Measured properties

## LiYbW2O8 (P2/c)
Measured results
unit cell: 11.82 Å³ per atom

## Al0.342Ga0.658As (F-43m, 293 K)
Measured results
unit cell: a = 5.656 Å